For LiIn2CuSe4, the bandgap is about 1.5 eV.

The valence and conduction bands of Ga2Se0.3Te2.7 are separated by approximately 1.15 eV.

DyMo6Se8 has a bandgap of 0 eV. It is a metal.

Take the bandgap of Zn0.9Mn0.1Ga2Se4 to be 2.34 eV.